## Mo3Sb7 (Im-3m, polycrystal, 93% dense, 8.5e+21 carriers per cm³, Hall, 295 K)
Measured results
hole mobility: 4.1 cm²/(V s)